| Material | Eg (eV) |
|---|---|
| Cd0.45Mg0.55Se | 2.82 |
| CuCd₂InSe₄ | 1.05 |
| CdAs₂ | 1.0 |
| Zn0.92Cd0.08Se | 2.61 |